Experimental results

According to lab measurements, CuC5O2N3H5I (P21/c, 298 K) has a unit cell of 12.17 Å³ per atom.
According to lab measurements, C9H6O2S2 (P-1, 170 K) has a unit cell of 11.15 Å³ per atom.
According to lab measurements, Cs3Rh2Br9 (P63/mmc, powder, 295 K) has a unit cell of a = 7.462 Å, c = 18.637 Å.
According to lab measurements, LiBeP (P4/nmm) has a unit cell of a = 3.617 Å, c = 6.032 Å, 13.15 Å³ per atom.
In the laboratory, C11H34I7N3Pb2 (Cc, 293 K) shows a unit cell of 14.37 Å³ per atom.
According to lab measurements, BaPrMn2O6 (P4/mmm, powder, 295 K) has a unit cell of a = 3.903 Å, c = 7.755 Å.
According to lab measurements, KSnAs (P63mc, powder, 298 K) has a unit cell of a = 4.1 Å, c = 12.824 Å.
According to lab measurements, K9U6BiO24 (Pm-3m) has a unit cell of a = 8.631 Å, 16.07 Å³ per atom.
According to lab measurements, BaGa2SiSe6 (R3, 93 K) has a unit cell of a = 9.967 Å, c = 9.047 Å.
In the laboratory, Cs2LiScCl6 (R-3m) shows a unit cell of a = 7.296 Å, c = 35.989 Å, 27.66 Å³ per atom.
In the laboratory, Na3VSi4H2O12 (P-1) shows a unit cell of 11.95 Å³ per atom.
According to lab measurements, La5Re3CoO16 (P-1, powder) has a unit cell of c = 10.182 Å.